Reported measurements

composition, source, unit cell
Fe2MoO4 (Fd-3m), experimental, a = 8.51 Å
SnSb (R-3m), experimental, a = 4.33 Å
"BaCu2Si2O7 (Pnma, orthorhombic, Pnma setting)", experimental, "a = 6.86 Å, b = 13.18 Å, c = 6.9 Å"
Ca3Cr3P4O16 (P-1), experimental, 12.7 Å³ per atom
"(NH4)3CrO8 (I-42m, powder)", experimental, a = 6.97 Å
"Ho2Mn2O7 (Fd-3m, powder)", experimental, a = 9.9 Å
"TiC0.3N0.7 (Fm-3m, 298 K)", experimental, a = 4.27 Å
"LaErO3 (Pnma, powder)", experimental, "a = 6.07 Å, b = 8.46 Å, c = 5.87 Å"
"CsAlH4 (Pnma, powder)", experimental, "a = 9.88 Å, b = 6.16 Å, c = 7.92 Å"
NaIO4 (I41/a), experimental, "a = 5.34 Å, c = 11.95 Å, 14.2 Å³ per atom"
Cs4Nb11O30 (R-3m), experimental, "a = 7.53 Å, c = 43.02 Å, 15.6 Å³ per atom"
Cr1.4Fe0.6O3 (R-3c), experimental, "a = 4.99 Å, c = 13.61 Å"
"Ta11Ni2Se8 (Pnnm, 293 K)", experimental, "a = 11.94 Å, b = 19.5 Å, c = 3.39 Å, 18.8 Å³ per atom"
"CoSn2 (I4/mcm, 295 K)", experimental, a = 6.36 Å
BaCSNCl (P21/m), experimental, 23.3 Å³ per atom
"Bi4Te3.168S2.832 (R-3m, 293 K)", experimental, a = 4.2 Å
SnPt (P63/mmc), experimental, "a = 4.1 Å, c = 5.43 Å, 19.8 Å³ per atom"
"CoC4O3N11H16 (C2/c, 153 K)", experimental, 8.5 Å³ per atom
Co2.5Al0.5O4 (Fd-3m), experimental, a = 8.09 Å
HoCoSi2 (Cmcm), experimental, "a = 3.93 Å, b = 16.05 Å, c = 3.89 Å, 15.4 Å³ per atom"
"Er2NiSi3 (P6/mmm, 295 K)", experimental, c = 3.97 Å
"CeMg2Cu9 (P63/mmc, powder, hexagonal, ordered CeNi3-derived, 300 K)", experimental, "a = 5.05 Å, c = 16.29 Å"
Ga3Pt5 (Cmmm), experimental, "a = 7.44 Å, b = 8.03 Å, c = 3.95 Å, 14.7 Å³ per atom"
"RbFe3H6Se2O14 (R-3m, 100 K)", experimental, "a = 7.4 Å, c = 17.82 Å, 10.8 Å³ per atom"